Eg(CsHfCuSe3) = 1.2 eV. SrGeOSe2 has an energy gap of about 3.16 eV. Consider Gd4O4Se3, which has an energy gap of around 1.46 eV. It takes 2.35 eV to lift an electron across the energy gap of LaS0.513Se0.487F. What is the energy gap of HgGa2Se4? It is approximately 1.95 eV. How wide is the energy gap in CuGa0.95In0.05Se2? It's 1.65 eV.